Experimental results

Researchers measured DyC4O12N3H10 (P-1, 296 K) and found that its unit cell is 9.9 Å³ per atom.
When Sr3CuPtO6 (C2/c, powder, 293 K) is measured, the unit cell is a = 9.32 Å, b = 9.73 Å, c = 6.7 Å.
Researchers measured LaCuTeO (P4/nmm, powder) and found that its unit cell is a = 4.18 Å, c = 9.34 Å.
Researchers measured C5H7Br (R3, 296 K) and found that its unit cell is a = 16.56 Å, c = 5.34 Å, 10.8 Å³ per atom.
When Ag3SbS3 (P21/c) is measured, the unit cell is 21.5 Å³ per atom.
When Cu2HgGeS4 (Pmn21, powder) is measured, the unit cell is a = 7.69 Å, b = 6.56 Å, c = 6.31 Å.
When Co3NiNb2O9 (P-3c1, powder, trigonal Co4Nb2O9 type, 300 K) is measured, the unit cell is a = 5.15 Å, c = 14.11 Å.
When Fe3.155Co0.145Ge (P63/mmc) is measured, the unit cell is a = 5.17 Å, c = 4.22 Å.